CsSn0.28Ge0.72Br3's band gap is about 2.3 eV. With a band gap of around 2.0 eV, BiOBr0.875I0.125 is a semiconductor. How wide is the band gap in Cs₃Bi₂Br₉? It's approximately 2.54 eV. For RbZn₂BBr₂O₃, the band gap is 5.79 eV.